Co₂Sc is metallic, so its bandgap is 0 eV. Take the bandgap of Co(SbO₃)₂ to be 1.82 eV. For CoSn₃, the bandgap is zero. The bandgap of CoSn is 0 eV, as it is metallic. PtCo has no bandgap: it is a metal. EuCo₂P₂ is metallic, so its bandgap is 0 eV.